Table 8. Band gap of some solids
Material	$E_g$ (eV)
YbNi4As2	0
NiS	0.15